Reported measurements

## NpO2 (Fm-3m): Extent of the fluorite solid solution when Y replaces Np in NpO2: the fluorite structure is kept from pure NpO2 up to about 66 mol% YO1.5 (Y as a percentage of all cations), with Np staying tetravalent
Lab-measured results
value: 66 mol% YO1.5